Pb2VO2(SeO3)2Cl (Eg = 2.41 eV) is a semiconductor. With a band gap of 4.03 eV, Cs2SnCl4.86Br1.14 is a wide-gap material. With a band gap of 2.71 eV, CsSnCl2.7Br0.3 is a semiconductor. WO2Cl2 possesses a band gap of around 2.8 eV.